The bandgap is 1.9 eV for GaInP2, 1.95 eV for RbPAuSe3, 2.01 eV for Ag6PS5Cl, 2.0 eV for magnesium germanium diphosphide, 3.85 eV for BiPO4 (P21/c) and 3.38 eV for lithium zinc thiophosphate (LiZnPS4).